Values from experiment

As measured, Ca2CuO3 (Immm, polycrystal, calorimetric) is found to have a Debye temperature of 513 K.
As measured, KCo2As2 (I4/mmm, ThCr2Si2-type body-centred tetragonal, calorimetric) is found to have a Debye temperature of 266 K.
As measured, Sn2Pd (I41/acd, tetragonal, calorimetric) is found to have a Debye temperature of 172.2 K.
As measured, CaPd2P2 (I4/mmm, calorimetric) is found to have a Debye temperature of 278 K.
Sn (I41/amd) was studied experimentally, and its Debye temperature equals 200 K.
As measured, Cr2GeC (P63/mmc, polycrystal, calorimetric) is found to have a Debye temperature of 460 K.
Lu2S3 (R-3c, calorimetric) was studied experimentally, and its Debye temperature equals 265 K.
As measured, ScPdSi (Pnma, orthorhombic TiNiSi type, calorimetric) is found to have a Debye temperature of 354 K.
Pr (P63/mmc) was studied experimentally, and its Debye temperature equals 152 K.
As measured, HfTaTi (Im-3m, calorimetric) is found to have a Debye temperature of 170.4 K.
AlCo (Pm-3m, calorimetric) was studied experimentally, and its Debye temperature equals 630 K.
As measured, ZnInCuSe3 (F-43m, calorimetric) is found to have a Debye temperature of 223 K.
As measured, TiCo (Pm-3m, elastic) is found to have a Debye temperature of 400 K.
ZnTe (F-43m, calorimetric) was studied experimentally, and its Debye temperature equals 230 K.
MgCNi3 (Pm-3m, calorimetric) was studied experimentally, and its Debye temperature equals 284 K.
As measured, CaSb2 (P21/m, calorimetric) is found to have a Debye temperature of 231 K.
AgCl (Fm-3m, elastic) was studied experimentally, and its Debye temperature equals 161 K.
CuRh2Se3.72Te0.28 (Fd-3m, cubic spinel, calorimetric) was studied experimentally, and its Debye temperature equals 194 K.
NbSeS (P63/mmc, calorimetric) was studied experimentally, and its Debye temperature equals 236 K.
As measured, PdSn4 (Aea2, roughly, from the low-temperature heat capacity, on a single crystal) is found to have a Debye temperature of 230 K.
BaMn2Bi2 (I4/mmm, ThCr2Si2-type tetragonal, calorimetric) was studied experimentally, and its Debye temperature equals 165 K.
ZrRe2 (P63/mmc, hexagonal C14 Laves (MgZn2-type), calorimetric) was studied experimentally, and its Debye temperature equals 301 K.
SrMn2Sb2 (P-3m1, neglecting any spin-wave contribution, from the low-temperature heat capacity, on a single crystal) was studied experimentally, and its Debye temperature equals 242 K.
SrDy2Al2O7 (I4/mmm, polycrystal, 96.2% dense, elastic) was studied experimentally, and its Debye temperature equals 585 K.
Ni2.40Ge1.01Te2 (P63/mmc, calorimetric) was studied experimentally, and its Debye temperature equals 224 K.
Cr1.05Fe4.9Ni1.05 (Fm-3m, elastic) was studied experimentally, and its Debye temperature equals 451 K.
As measured, Fe0.2Co0.3Ni0.2Rh0.3Zr2 (I4/mcm, calorimetric) is found to have a Debye temperature of 239 K.
Mg (P63/mmc) was studied experimentally, and its Debye temperature equals 400 K.
SrPd2P2 (I4/mmm, calorimetric) was studied experimentally, and its Debye temperature equals 302 K.
As measured, Fe0.405Ni0.595 (Fm-3m, elastic) is found to have a Debye temperature of 458 K.
BaF2 (Fm-3m, elastic) was studied experimentally, and its Debye temperature equals 282 K.
As measured, BaMn0.4Fe1.6As2 (I4/mmm, calorimetric) is found to have a Debye temperature of 265 K.